Pb₂Pd(SeO₃)₂Cl₂ has a 1.96 eV energy gap.

Palladium phosphide sulfide has an energy gap of approximately 1.4 eV.

LaAl₃Pd₂ is a metal ($E_g$ = 0 eV).

Yttrium palladium bismuthide (YPdBi) has a 0.1 eV energy gap.

UPd₂Al₃ is a metallic conductor, and has no energy gap.

UPdSb is a metallic conductor, and has no energy gap.

ThPd₂B₂C has an energy gap of 0 eV. It is a metal.

PdCoO₂ is a metal ($E_g$ = 0 eV).

For PuPd₃, the energy gap is zero.

How wide is the energy gap in palladium(II) sulfide (PdS)? It's around 1.6 eV.